| Material | Band gap (eV) |
|---|---|
| BaCu3GaS4 | 2.2 |
| Gd3Sc2Ga3O12 | 6.4 |
| Ga0.6In0.4Sb | 0.4 |
| In0.93Ga0.07As | 0.48 |
| copper gallium telluride (CuGaTe2) | 1.23 |
| Ga0.85In0.15Se | 1.89 |